Experimental results

- Fe3Sn (P63/mmc, in size, the intrinsic part, with the magnetisation in the basal plane, from 2 to 250 K, by scaling of the Hall conductivity, on a single crystal): anomalous hall conductivity (measured) 485 S/cm